Measured properties

- NdBr3 (Cmcm): unit cell (measured) a = 4.11 Å, b = 12.65 Å, c = 9.16 Å
- Cu2P8Se3Br2 (Pbcm): unit cell (measured) a = 8.761 Å, b = 11.957 Å, c = 13.858 Å, 24.20 Å³ per atom
- SrTi0.9Zr0.1O3 (Pm-3m): unit cell (measured) a = 3.928 Å
- NaMnO2 (C2/m, powder): unit cell (measured) a = 5.663 Å, b = 2.86 Å, c = 5.804 Å
- Cs2MnF6 (Fm-3m, powder): unit cell (measured) a = 8.972 Å
- CaIn2S4 (Fd-3m): unit cell (measured) a = 10.774 Å, 22.33 Å³ per atom
- VTeO4 (P21/c): unit cell (measured) 13.41 Å³ per atom
- YbPt2In (Fm-3m, polycrystal, 295 K): unit cell (measured) a = 6.655 Å
- Fe3(PO4)2 (P21/c, 295 K): unit cell (measured) a = 6.029 Å, b = 4.787 Å, c = 10.442 Å
- Ba2Nd0.8Mn0.2MoO6 (I4/m, tetragonal rock-salt-ordered double perovskite, 298 K): unit cell (measured) a = 5.991 Å, c = 8.465 Å
- GdTl3 (Pm-3m): unit cell (measured) a = 4.69 Å, 25.79 Å³ per atom
- Cr1.2V1.8Ga (Pm-3n): unit cell (measured) a = 4.744 Å